The valence and conduction bands of Cu2Sn0.5Si0.5S3 are separated by 1.4 eV.

Eg(SrLaCuS3) = 1.86 eV.